Some typical values of the energy gap are 1.05 eV for PbSnS3, 3.62 eV for RbPb2Cl2Br3, 1.22 eV for Pb0.8Sn0.2S, 0.28 eV for Pb0.88Ge0.12Se, 0 eV for Pb4Pt and 1.42 eV for Pb2GeSe4.